NaInS0.5Se1.5
Forbidden gap: 2.48 eV

RuS1.90
Forbidden gap: 1.25 eV

barium zirconium sulfide
Forbidden gap: 1.81 eV

Cu2CdGeS1.6Se2.4
Forbidden gap: 1.61 eV